{"formula": "AlCr2C (P63/mmc, polycrystal, 99.5% dense): Relative decrease of the thermal expansion coefficient of Cr2AlC at 700-800 degC when 5 mol% of the Cr is replaced by Ti, (Cr0.95Ti0.05)2AlC, compared with unsubstituted Cr2AlC (positive means lower with Ti)", "source": "measured", "value [%]": 5}
{"formula": "NiO (Fm-3m, polycrystal): Rate at which the Ni–O nearest-neighbour bond lengthens with Co fraction x in Ni1-xCoxO (whole composition range), as a percentage of the Vegard's-law rate of the average lattice (100% means the bond follows the average lattice, 0% that it keeps its length in NiO)", "source": "measured", "value [%]": 99}
{"formula": "VRu (Pm-3m, 110 K): Volume change of V0.51Ru0.49 at 110 K on going from the cubic CsCl type to the tetragonal low-temperature structure (positive is expansion)", "source": "measured", "value [%]": 1.5}
{"formula": "MnAlGe (P4/nmm): Relative change in lattice constant c of MnAlGe when Fe replaces 20% of the Mn (not the Al), giving (Mn0.8Fe0.2)AlGe; negative means c contracts", "source": "measured", "value [%]": -1.3}
{"formula": "Bi (R-3m, (10-11) face, 113 K): Relaxation of the spacing between atomic layers 5 and 6 at the clean Bi (10-11) surface (rhombohedral (100), terminated by the short spacing), as a percentage of the bulk short spacing of 1.74 A; negative is a contraction; uncertainty 2.4 points", "source": "measured", "value [%]": -11.9}
{"formula": "V2O3 (R-3c, powder): Decrease in room-temperature unit-cell volume of corundum V2O3 when 1% of the V sites are vacant (V2-yO3, y = 0.02), relative to the stoichiometric crystal; positive means contraction, approximate, with c/a almost unchanged", "source": "measured", "value [%]": 0.3}
{"formula": "TiO2 (P21/c, powder): Amount by which baddeleyite-type (P21/c) TiO2 is denser than rutile at ambient pressure, relative to rutile; positive means baddeleyite is denser. The baddeleyite cell is extrapolated to zero pressure from high-pressure data", "source": "measured", "value [%]": 11}
{"formula": "LaBi (Fm-3m, powder): Volume decrease of LaBi at the 11 GPa transition from rock salt to the tetragonal P4/mmm (distorted CsCl-type) phase; positive means the high-pressure phase is smaller", "source": "measured", "value [%]": 10}
{"formula": "BeS (F-43m, powder): Relative volume decrease of BeS at the pressure-induced transition from zinc blende to the NiAs structure, which begins at 59 GPa on loading at room temperature (positive: the NiAs phase is denser)", "source": "measured", "value [%]": 11}
{"formula": "CsCl (Pm-3m): Approximate increase in volume when CsCl changes from the CsCl-type to the rocksalt structure on heating, at about 469 degC and ambient pressure (positive means rocksalt is larger)", "source": "measured", "value [%]": 16}
{"formula": "RbBr (Fm-3m, powder): Volume decrease of RbBr on changing from rocksalt to the CsCl-type structure near 4.5 kbar, as a percentage of the rocksalt volume at the transition (positive means contraction), from X-ray lattice parameters", "source": "measured", "value [%]": 13.4}
{"formula": "CaSe (Fm-3m): Relative volume drop of CaSe at its NaCl-type (B1) to CsCl-type (B2) transition at 38 GPa (positive means the B2 phase is denser)", "source": "measured", "value [%]": 7.7}
{"formula": "VO2 (P42/mnm, powder, 293 K): Total increase in the rutile c lattice constant of V1-xRuxO2 at room temperature from x = 0.03 to the Ru-rich end of the solid solution; c grows only for x of 0.20 and above (positive means c expands)", "source": "measured", "value [%]": 9.1}
{"formula": "Mo (Im-3m, surface, (100) face, bcc, 300 K): first interlayer spacing change relative to bulk, clean (1x1)", "source": "measured", "value [%]": -6}
{"formula": "Ru (P63/mmc, surface, (001) face, hcp, 456 K): delta d1, change of first interlayer spacing relative to room-temperature bulk 2.141 A", "source": "measured", "value [%]": -3.5}
{"formula": "Hf (P63/mmc, 295 K): Increase in the frequency of the broad two-phonon Raman band of hcp Hf at 145 cm-1 (overtone of transverse acoustic phonons at the M and A points) between 0 and 35 GPa at room temperature (positive = stiffening). Compressed without a pressure medium, so not strictly hydrostatic", "source": "measured", "value [%]": 15}